Table 7. Band gap of some solids
Material	$E_g$ (eV)
UCu5	0
YCuOSe	2.58